Band gap
- Cu2ZnSn0.1Ge0.9S4: 2.2 eV
- K2ZnS2: 3.9 eV
- Cu2Ga2.4ZnS5.6: 2.3 eV
- Bi2ZnOB2O6: 3.03 eV
- Cd0.877Zn0.123Te: 1.58 eV
- K2Mg0.5Zn2.5Se4: 3.06 eV
- Co0.6Zn0.4Fe2O4: 1.32 eV
- YZn: 0 eV
- Zn3WN4: 4.0 eV
- Zn3Ta2O8: 4.5 eV